{"formula": "SnS0.1Se0.9 (Pnma, orthorhombic layered, Pnma setting)", "source": "experimental", "unit cell": "a = 11.49 Å, b = 4.15 Å, c = 4.43 Å"}
{"formula": "RbPH2O4 (P21/c)", "source": "experimental", "unit cell": "13.7 Å³ per atom"}
{"formula": "Ca2BN2Cl (Pnma)", "source": "experimental", "unit cell": "a = 11.66 Å, b = 3.89 Å, c = 8.96 Å, 16.9 Å³ per atom"}
{"formula": "Cu3Au (Pm-3m)", "source": "experimental", "unit cell": "a = 3.74 Å, 13.1 Å³ per atom"}
{"formula": "NaLaSiS4 (P21/c, 221 K)", "source": "experimental", "unit cell": "b = 10.47 Å"}
{"formula": "Na3FeH17C5N6O7 (P-1)", "source": "experimental", "unit cell": "10.2 Å³ per atom"}
{"formula": "NbS3 (P21/m)", "source": "experimental", "unit cell": "a = 4.95 Å, b = 3.36 Å, c = 9.08 Å"}
{"formula": "Tm2O3 (Ia-3)", "source": "experimental", "unit cell": "a = 10.49 Å, 14.4 Å³ per atom"}
{"formula": "Bi0.3Sb1.7Te3 (R-3m)", "source": "experimental", "unit cell": "a = 4.28 Å, c = 30.47 Å"}
{"formula": "ReH4NO4 (I41/a, 20 K)", "source": "experimental", "unit cell": "a = 6 Å, c = 12.4 Å, 11.2 Å³ per atom"}
{"formula": "Nd3Ni2B2N3 (I4/mmm, powder, 295 K)", "source": "experimental", "unit cell": "a = 3.6 Å, c = 20.49 Å"}
{"formula": "Mn5Ge3 (P63/mcm, hexagonal D8_8, 300 K)", "source": "experimental", "unit cell": "a = 7.18 Å"}
{"formula": "Nb0.976Sc0.024Al3 (I4/mmm)", "source": "experimental", "unit cell": "a = 3.84 Å, c = 8.62 Å"}
{"formula": "K4BeAs2 (R-3m)", "source": "experimental", "unit cell": "a = 5.68 Å, c = 25.8 Å"}
{"formula": "CrFeO3 (R-3c)", "source": "experimental", "unit cell": "a = 5.01 Å, c = 13.63 Å"}
{"formula": "CrNi2 (Immm, polycrystal)", "source": "experimental", "unit cell": "b = 3.6 Å"}
{"formula": "SiNi (Pnma)", "source": "experimental", "unit cell": "a = 5.18 Å, b = 3.33 Å, c = 5.61 Å, 12.1 Å³ per atom"}
{"formula": "Rb2TeCl6 (Fm-3m)", "source": "experimental", "unit cell": "a = 10.22 Å, 29.7 Å³ per atom"}
{"formula": "CH8B9N2I (Cc, 150 K)", "source": "experimental", "unit cell": "12.2 Å³ per atom"}
{"formula": "Li10Si(PS6)2 (P42/nmc)", "source": "experimental", "unit cell": "a = 8.65 Å, c = 12.51 Å"}
{"formula": "Ti2FeS2Se2 (C2/m)", "source": "experimental", "unit cell": "c = 6.09 Å"}
{"formula": "Na3Co2SbO6 (C2/m, 297 K)", "source": "experimental", "unit cell": "a = 5.37 Å, b = 9.29 Å, c = 5.65 Å"}
{"formula": "CaSn2F6 (P-1)", "source": "experimental", "unit cell": "16.7 Å³ per atom"}
{"formula": "K4W2Cl10O (I4/mmm)", "source": "experimental", "unit cell": "a = 7.13 Å, c = 17.65 Å, 26.4 Å³ per atom"}